Reported measurements

## Nd2Hf2O7 (Fd-3m, powder, pyrochlore, for Nd, 0.1 K)
Measured results
ordered moment: 0.62 μB

## Sr2TmRuO6 (P21/c, at 10 K, by neutron diffraction, on a powder, for Ru)
Measured results
ordered moment: 1.5 μB